## CsCe2CuSe4 (Cmcm, powder, diffuse reflectance)
Lab-measured results
band gap: 1.6 eV

## GaSe (P63/mmc, optical absorption, 295 K)
Lab-measured results
band gap: 2.0 eV

## EuCu2GeSe4 (Ama2, diffuse reflectance)
Lab-measured results
band gap: 1.7 eV

## Zn4B6O12Se (I-43m, optical)
Lab-measured results
band gap: 4.4 eV

## Ca3Cu2O4Cl2 (I4/mmm, scanning tunnelling spectroscopy, 77 K)
Lab-measured results
band gap: 1.4 eV

## InN (P63mc, film)
Lab-measured results
band gap: 0.8 eV

## Li2GePbS4 (I-42m)
Lab-measured results
band gap: 2.4 eV